Table 8. Band gap of some solids
Material	$E_g$ (eV)
Cs2Nb4O11	3.7
Nb3O7F	3.39